Some typical values of the gap are 0.2 eV for Bi2Te1.584S1.416 and 2.3 eV for NaInS2.